{"formula": "C10H9 (C2, 130 K)", "source": "experimental", "unit cell": "9.16 Å³ per atom"}
{"formula": "Ti9O17 (P-1)", "source": "experimental", "unit cell": "a = 5.524 Å"}
{"formula": "Yb7InNi4Ge12 (P4/m, 293 K)", "source": "experimental", "unit cell": "a = 10.312 Å, c = 4.159 Å, 18.43 Å³ per atom"}
{"formula": "SiNi (Pnma)", "source": "experimental", "unit cell": "a = 5.18 Å, b = 3.34 Å, c = 5.62 Å, 12.15 Å³ per atom"}
{"formula": "H6C5O2F6 (P1, 283 K)", "source": "experimental", "unit cell": "9.93 Å³ per atom"}
{"formula": "Ba2Sc2B4O11 (C2/c)", "source": "experimental", "unit cell": "12.30 Å³ per atom"}
{"formula": "K4B10H4O19 (C2/c, 293 K)", "source": "experimental", "unit cell": "11.06 Å³ per atom"}
{"formula": "Nb2InC (P63/mmc, powder, 293 K)", "source": "experimental", "unit cell": "a = 3.169 Å, c = 14.352 Å"}
{"formula": "ZnH6C4O4 (P21/c, 293 K)", "source": "experimental", "unit cell": "11.04 Å³ per atom"}
{"formula": "NaMnV0.1Ge1.9O6 (C2/c, 293 K)", "source": "experimental", "unit cell": "a = 9.961 Å, b = 8.863 Å, c = 5.56 Å"}
{"formula": "Zn4Te6H2S2O23 (C2/c, 291 K)", "source": "experimental", "unit cell": "13.01 Å³ per atom"}
{"formula": "Y2WO6 (P212121)", "source": "experimental", "unit cell": "a = 5.221 Å, b = 9.029 Å, c = 9.915 Å, 12.98 Å³ per atom"}
{"formula": "Zr3P3Pd4 (Pnma, 295 K)", "source": "experimental", "unit cell": "a = 16.387 Å, b = 3.826 Å, c = 9.979 Å, 15.64 Å³ per atom"}
{"formula": "Ca2CuBr2O2 (I4/mmm)", "source": "experimental", "unit cell": "a = 3.875 Å, c = 17.264 Å, 18.52 Å³ per atom"}
{"formula": "Zn4B6SO12 (I-43m, 280 K)", "source": "experimental", "unit cell": "a = 7.638 Å, 9.69 Å³ per atom"}
{"formula": "C6H10Br2HgN2S4 (P-1, 293 K)", "source": "experimental", "unit cell": "a = 7.623 Å, b = 8.951 Å, c = 10.914 Å"}
{"formula": "Na3HS2O8 (P21/c, 100 K)", "source": "experimental", "unit cell": "12.74 Å³ per atom"}
{"formula": "C9H7N3 (P-1, 100 K)", "source": "experimental", "unit cell": "a = 3.875 Å, b = 8.78 Å, c = 12.177 Å"}
{"formula": "SrLa(FeO3)2 (R-3c)", "source": "experimental", "unit cell": "a = 5.51 Å, c = 13.458 Å"}
{"formula": "Mn1.1Fe0.9P0.5As0.44Ge0.06 (P-62m, hexagonal Fe2P-type, 298 K)", "source": "experimental", "unit cell": "a = 6.206 Å"}
{"formula": "PrLi0.56Sn2 (Cmcm, 200 K)", "source": "experimental", "unit cell": "a = 4.494 Å, b = 17.89 Å, c = 4.425 Å"}
{"formula": "Li2V2S3O12 (C2/c)", "source": "experimental", "unit cell": "11.71 Å³ per atom"}
{"formula": "GdMnSi (P4/nmm, powder)", "source": "experimental", "unit cell": "c = 7.18 Å"}
{"formula": "FeS (P4/nmm)", "source": "experimental", "unit cell": "a = 3.68 Å"}
{"formula": "C17H10FN3O2 (P-1, 293 K)", "source": "experimental", "unit cell": "a = 5.803 Å, b = 7.565 Å, c = 15.752 Å"}
{"formula": "La7Sb11Br4 (Pnma)", "source": "experimental", "unit cell": "a = 30.949 Å, b = 4.304 Å, c = 19.675 Å, 29.78 Å³ per atom"}
{"formula": "Ba6Gd2Ti4O17 (P63/mmc, powder, 12-layer hexagonal perovskite, 300 K)", "source": "experimental", "unit cell": "a = 5.974 Å"}
{"formula": "NdScGe (I4/mmm)", "source": "experimental", "unit cell": "a = 4.312 Å, c = 15.813 Å"}
{"formula": "ErInRh (P-62m)", "source": "experimental", "unit cell": "a = 7.465 Å, c = 3.84 Å, 20.59 Å³ per atom"}
{"formula": "La1.2Sr2.7IrO7.35 (R-3m, powder, trigonal n=2 hexagonal perovskite-related, 300 K)", "source": "experimental", "unit cell": "a = 5.771 Å, c = 18.348 Å"}
{"formula": "Ba0.32K0.68Fe2As2 (I4/mmm, 293 K)", "source": "experimental", "unit cell": "a = 3.883 Å, c = 13.538 Å"}
{"formula": "EuClO (P4/nmm)", "source": "experimental", "unit cell": "a = 3.965 Å, c = 6.695 Å, 17.54 Å³ per atom"}